{"formula": "C (Fd-3m): Relative expansion of the diamond lattice constant per unit atomic fraction of single substitutional nitrogen, (Δa/a)/c_N; positive means the lattice expands (±0.02; measured at about 88 ppm N)", "source": "lab-measured", "value [Δa/a per atomic fraction of N]": 0.14}